Bandgap
- SnS1.62Se0.38: 1.79 eV
- SnSe: 0.9 eV